| Material | E_g (eV) |
|---|---|
| SmZnAsO | 1.9 |
| Bi₂InTaO₇ | 2.81 |
| BaSrZnWO₆ | 3.5 |
| Fe(IO₃)₃ | 2.1 |
| Rb₃Na(MoO₄)₂ | 4.84 |
| Bi₅O₇I | 2.59 |